Table 6. Energy gap of some solids
Material	Eg (eV)
YRh₃B	0
CeB₂Rh₂C	0
RhAsSb	0.4
LuRh₅	0